| Crystal | Eg (eV) |
|---|---|
| K₂Ag₂Sn₂S₆ | 2.43 |
| Pb0.97Sn0.03Se | 0.24 |
| Tl₂SnS₃ | 1.44 |
| Rb₂SnCl₆ | 4.42 |
| Sr₃Ir₄Sn₁₃ | 0 |
| Sr₂SnO₄ | 4.6 |